Gd2InSbO7 possesses a band gap of 2.9 eV. Zn5In2S8 exhibits a band gap of 2.84 eV. Na3InP2 is a semiconductor with a band gap of 1.37 eV. InI3 (P21/c) (Eg = 2.71 eV) is a semiconductor. Eg(InSb) = 0.17 eV. Take the band gap of In2Te3 to be 1.0 eV.